With a band gap of 1.5 eV, Sn₂SbS₂I₃ is a semiconductor.

Ge0.946Sn0.054 has a band gap of 0.61 eV.

Eg(Li₂MnSn₃S₈) = 1.28 eV.

The conduction band of CsGaSnS₄ lies 3.02 eV above its valence band.

MgSn(OH)₆ has a 4.09 eV band gap.

Another example is SnSe₂, with a band gap of approximately 1.0 eV.

Another example is Tl₂Sn₂S₅, with a band gap of 1.17 eV.

KBa₂SnS₄Cl's band gap is about 2.3 eV.

CeIrSn has a band gap of 0 eV. It is a metal.

NaSn₂As₂ has no band gap: it is a metal.